Bi2Te2.1Se0.9
Band gap: 0.33 eV

K0.8Fe1.6Se2
Band gap: 0.5 eV

Tl2SiSe3
Band gap: 2.1 eV

NaAsSe2
Band gap: 1.87 eV